Measured properties

| compound | unit cell, lab-measured |
|---|---|
| Zr0.992Hf0.008SiO4 (I41/amd) | a = 6.604 Å, c = 5.979 Å |
| KSmS2 (R-3m) | c = 21.888 Å |
| La2CrO6 (C2/c) | 14.26 Å³ per atom |
| CaAl4Ir2 (P4/ncc, 295 K) | c = 7.787 Å |